SrPb3 has a band gap of 0 eV. It is a metal. Another example is Sr2CoGe2S6O, with a band gap of 2.77 eV. For Ni3Sn4, the band gap is zero. K3AgSn3Se8's band gap is about 1.8 eV. K2Sn2S8 has a band gap of about 2.16 eV. BaGa2SnSe6's band gap is 1.95 eV.